LaNb₃O₉ is characterized by a band gap of around 3.22 eV.

La₂CuSbS₅ (Eg = 2.06 eV) is a semiconductor.

For LaRu₂, the band gap is zero.

The band gap of LaRhP is 0 eV, as it is metallic.

What is the band gap of BiLa? It has none, as it is a metal.

Take the band gap of rubidium lanthanum tantalate to be 3.88 eV.